| Crystal | E_g (eV) |
|---|---|
| cobalt tantalate | 3.22 |
| CaTa4O11 | 4.4 |
| tantalum tetratelluride (TaTe4) | 0 |
| SbTaO4 | 3.7 |